Some typical values of the band gap are 0 eV for MoRuP, 0 eV for Ti0.625Mo0.375, 3.65 eV for La2MoO6 and 0 eV for molybdenum diphosphide.